{"formula": "Ni (Fm-3m): Initial decrease in the total ferromagnetic moment of fcc Ni per dissolved carbon atom, in the dilute limit; positive means the moment falls. Dissolved carbon is interstitial, not on Ni sites", "source": "measured", "value [muB per C atom]": 3}